Rb6(PS5)(P2S10) is a semiconductor whose forbidden gap is around 2.3 eV.

CoP2 has a forbidden gap of 0.34 eV.

The valence and conduction bands of SrTi(PO4)2 are separated by around 3.6 eV.

With a forbidden gap of approximately 1.4 eV, OsSi2 is a semiconductor.

IrOs3 is a metallic conductor, and has no forbidden gap.

The forbidden gap in OsSi amounts to 0.34 eV.